What is the bandgap of Ce3Sb4Au3? It is around 0.07 eV.

For CePd2In, the bandgap is zero.

CeNiSi2 has no bandgap: it is a metal.

Ce3I(SiS4)2 possesses a bandgap of 2.92 eV.

CeFe2Ge2 is a metallic conductor, and has no bandgap.

CeCo12B6 is a metal, with no bandgap.